composition, source, value [at.% Ti]
"Ta2Co (I4/mcm, polycrystal, 1373 K): Solubility limit of Ti in Ta2Co at 1100 °C (Ti replacing Ta), as a percentage of all atoms: the Ti content of the Ta2Co phase (56.6 at.% Ta) in equilibrium with CoTi and bcc (Ti,Ta). A phase boundary, not an enthalpy", measured, 9.9